Energy gap
- YSeBO₂: 3.45 eV
- Y₄GaSbS₉: 2.06 eV
- Mg₂YVO₆: 2.9 eV
- YBi: 0 eV